composition, source, ordered moment [μB]
"CrCuS2 (R3m, by neutron diffraction, for Cr)", experimental, 2.4
"Co0.769Pd0.231 (Fm-3m, for Pd)", experimental, 0.37
"YbMnO3 (P63cm, powder, hexagonal, for Mn, 1.5 K)", experimental, 3.2
"CrSb (P63/mmc, give or take 0.13, at 1.5 K, by neutron diffraction, on a single crystal, for Cr)", experimental, 2.5
"Sr2TmRuO6 (P21/c, powder, for Tm, 10 K)", experimental, 1.4
"HoAuIn (P-62m, powder, for Ho, 1.5 K)", experimental, 6
"KAg2Fe(VO4)2 (P-3, powder, for Fe, 1.5 K)", experimental, 3
"Cu0.968Ni0.032GeO3 (Pmma, for Cu)", experimental, 0.16